Experimental results

compound, source, unit cell
"LuCu3Mn4O12 (Im-3, 295 K)", measured, a = 7.24 Å
"C5H4FO (P-1, 218 K)", measured, 9.4 Å³ per atom
UTeO5 (Pbcm), measured, "a = 5.36 Å, b = 10.16 Å, c = 7.86 Å, 15.3 Å³ per atom"
Sc2PbS4 (Pnma), measured, "a = 11.66 Å, b = 3.75 Å, c = 13.69 Å, 21.4 Å³ per atom"
YCd3 (Cmcm), measured, "a = 7.04 Å, b = 10.86 Å, c = 4.84 Å, 23.1 Å³ per atom"
"Tl2Cu2SnS4 (Ibam, 175 K)", measured, "a = 5.38 Å, b = 11.27 Å, c = 13.41 Å, 22.6 Å³ per atom"
SrZr0.527Ti0.473O3 (Pm-3m), measured, a = 4 Å
FePO4 (P3121), measured, "a = 5.04 Å, c = 11.26 Å, 13.7 Å³ per atom"
Lu5Ni19B6 (P6/mmm), measured, "a = 4.94 Å, c = 17.16 Å, 12.1 Å³ per atom"
Ti0.934Nb0.152Al0.914 (P4/mmm), measured, c = 4.06 Å
"C8H6MnNO8 (C2/c, 293 K)", measured, 10.5 Å³ per atom
"NbBr4 (C2/m, powder, 298 K)", measured, b = 7.18 Å
Ce2Al2SiGe (I41md), measured, "a = 4.27 Å, c = 14.63 Å"
"CsO2 (I4/mmm, powder, 295 K)", measured, "a = 4.47 Å, c = 7.32 Å"
"TlDyP2Se6 (P21, powder, 293 K)", measured, a = 6.74 Å
"Mg2PN3 (Cmc21, powder)", measured, b = 5.64 Å
"Ca3Zn2P2H4CO14 (Cc, 298 K)", measured, 11.2 Å³ per atom
"FeH8C6S2N8O2 (C2/c, 120 K)", measured, 11.5 Å³ per atom
"DyMnO3 (Pnma, ceramic, orthorhombic perovskite (Pbnm), Pbnm setting, 300 K)", measured, "a = 5.29 Å, b = 5.84 Å, c = 7.39 Å"
Ag3BO3 (R32), measured, "a = 9.87 Å, c = 3.38 Å, 13.6 Å³ per atom"
"C4H7O3S (P-1, 120 K)", measured, 9.3 Å³ per atom
"CaHBr (P4/nmm, powder)", measured, c = 7.9 Å
"YCo2Ge2 (I4/mmm, powder, ThCr2Si2-type tetragonal, 300 K)", measured, "a = 3.97 Å, c = 10.06 Å"
"H2C2O (P-1, 190 K)", measured, 10.7 Å³ per atom
Ti0.66Cr0.34B2 (P6/mmm), measured, "a = 3.01 Å, c = 3.17 Å"
SmMgPt (P-62m), measured, "a = 7.44 Å, c = 4.1 Å, 21.8 Å³ per atom"
"C14H18CoN2O5 (Pm, 273 K)", measured, 11.5 Å³ per atom
"Bi1.09Gd0.06Sb0.85Te3 (R-3m, doped, rhombohedral tetradymite (Bi2Te3 type), hexagonal setting)", measured, "a = 4.34 Å, c = 30.56 Å"
"BaPt4Ge12 (Im-3, powder, 295 K)", measured, a = 8.69 Å
Pr(MnGe)2 (I4/mmm), measured, "a = 4.12 Å, c = 10.92 Å"
Ba2MnTe3 (Pnma), measured, "a = 9.72 Å, b = 4.73 Å, c = 18.98 Å, 36.4 Å³ per atom"
"BaReH9 (P63/mmc, powder)", measured, "a = 5.29 Å, c = 9.32 Å"